Table 8. Bandgap of some solids
Material	$E_g$ (eV)
NaSbSe2	1.3
NaGe3P3	2.06